| Crystal | $E_g$ (eV) |
|---|---|
| Y₃Os₄Ge₁₃ | 0 |
| Os | 0 |